La2MnNiO6 has a gap of around 1.4 eV.

The gap of La6Ni6P17 is 0 eV, as it is metallic.

YbNi4As2 is a metal, with no gap.

The gap of ScNiSb is about 0.38 eV.